| Compound | Eg (eV) |
|---|---|
| GaV4Se8 | 0.17 |
| GaCuO2 (Pna21) | 1.47 |
| GaAs | 1.42 |
| CuAlGaO4 | 1.87 |
| Li0.8Zn0.2Ge1.8Ga0.2N3 | 3.54 |
| HgGaInS4 | 2.41 |
| GaInP2 | 1.9 |
| Ga3Zr5 | 0 |
| AgAl0.2Ga0.8O2 | 2.31 |
| CuGaSe0.75Te1.25 | 1.44 |